The band gap in Cs₂O amounts to approximately 2.0 eV.

CsBr is characterized by a band gap of 7.3 eV.

The band gap of Cs₂Nb₄O₁₁ is 3.7 eV.

Cs₂NaYI₆ is a wide-gap material with a band gap of 3.65 eV.

Cs₂AgBr₂I is characterized by a band gap of 3.53 eV.

The valence and conduction bands of CsPbBr2.7Cl0.3 are separated by 2.36 eV.